LaOs2 has a bandgap of 0 eV. It is a metal.

For LaIn4Au2, the bandgap is zero.

La2TeO6 is a wide-gap material. Its bandgap is approximately 4.3 eV.

LaCl3's bandgap is about 7.0 eV.